Hexaindium heptasulfide is a semiconductor with a band gap of around 0.64 eV.

In₂FeS₄ is a semiconductor whose band gap is 1.38 eV.

Lithium indium ditelluride (LiInTe₂) possesses a band gap of 1.5 eV.

InPS₄ has a 3.44 eV band gap.